Experimental results

Researchers measured PtTe2 (P-3m1, trigonal 1T (CdI2 type)) and found that its unit cell is a = 4.03 Å, c = 5.22 Å.
When LaNiIn (P-62m) is measured, the unit cell is a = 7.59 Å, c = 4.05 Å.
When Na5AuSe12 (P21) is measured, the unit cell is 26.4 Å³ per atom.
Researchers measured C10H10F6IN2P (C2/m, 240 K) and found that its unit cell is 12.5 Å³ per atom.
Researchers measured Li1.846Cu1.154Sn (F-43m, 290 K) and found that its unit cell is a = 6.29 Å.
Researchers measured MnH12C4O8 (P-1, 293 K) and found that its unit cell is 8.6 Å³ per atom.
When TlFe2S2 (I4/mmm) is measured, the unit cell is a = 3.75 Å, c = 13.35 Å.
Researchers measured P2H14C5O2 (C2/c, 120 K) and found that its unit cell is 9.2 Å³ per atom.
Researchers measured RbPr2CuSe4 (Cmcm, 293 K) and found that its unit cell is b = 14.51 Å.
Researchers measured H4C6BrNO2 (P21/c, 120 K) and found that its unit cell is 11.6 Å³ per atom.
Researchers measured Bi2Te2.685Se0.3Cl0.015 (R-3m) and found that its unit cell is a = 4.36 Å, c = 30.37 Å.
When LaMg2NiH7 (P21/c) is measured, the unit cell is 9.8 Å³ per atom.